Table 6. Band-gap energy of some solids
Material	Eg (eV)
Pb5Ge3O11	3.2
C24H26N2O2S2	2.74